$E_g$(Bi2Mo0.94W0.06O6) = 2.56 eV.

Li2O2 has a band gap of 3.0 eV.

BiB2O4(OH) is characterized by a band gap of 4.28 eV.

$E_g$(PbVO3Cl) = 2.25 eV.

Te2P2O9 ($E_g$ = 4.3 eV) is a wide-gap material.

The band gap of Nb0.78Ta0.22CuO3 is 1.97 eV.

Going from TiOF2 to Sr2GaNbO6, the band gap rises from 2.97 eV to 3.8 eV.

For BaZr0.96Fe0.04O3, $E_g$ = 3.4 eV.

For La2MoO6, the band gap is about 3.65 eV.